BaSn3 is a metallic conductor, and has no band gap.

For Li2MgSnSe4, Eg = 2.62 eV.